The accepted value for the band gap of Li₅GaSe₄ is approximately 3.2 eV.

The band gap of ZrSe₂ is around 1.2 eV.

Consider Ga0.8In1.2Se3, which has a band gap of 2.19 eV.

LaBiSSeO is a semiconductor whose band gap is 0.5 eV.